AgHgAsS3
Bandgap: 1.9 eV

AgMo6Se8
Bandgap: 0 eV

silver gallium sulfide (AgGaS2)
Bandgap: 2.7 eV

Ag2PbGeS4
Bandgap: 1.68 eV

AgAlGeSe4
Bandgap: 2.02 eV

disilver carbonate
Bandgap: 2.5 eV

NiAg2O2
Bandgap: 0 eV

Ag2SnTe3
Bandgap: 0.08 eV

silver molybdate (Ag2MoO4)
Bandgap: 3.38 eV

Ag2ZnSiS4
Bandgap: 3.28 eV